The accepted value for the band gap of FePSe₃ is about 1.3 eV.

The band gap of AsP is 0.23 eV.

The band gap in AgBi(PS₃)₂ amounts to about 1.7 eV.

The band gap of InAs0.76P0.24 is 0.61 eV.